Measured properties

formula, source, value [% per 10 mol% Fe2SiO5]
"Al2SiO5 (Pnma): Increase in sillimanite's unit-cell volume per 10 mol% Fe2SiO5 component (positive is expansion; Fe3+ replaces Al, not Si), projected from a fit to ten natural samples with at most 1.82 wt% Fe2O3, relative to 331.15 Å3 for the iron-free cell", lab-measured, 1.66